Experiment gives GeV4S8 (F-43m, cubic lacunar spinel, 100 K) a highest zone-centre phonon of 454.9 cm⁻¹.
Experiments find that Rb3TaO8 (I-42m, powder) has a highest zone-centre phonon of 831 cm⁻¹.
Experiments find that CoAg3(CN)6 (P-31m, 80 K) has a highest zone-centre phonon of 2205 cm⁻¹.
Experiment gives La3WO6Cl3 (P63/m) a highest zone-centre phonon of 777 cm⁻¹.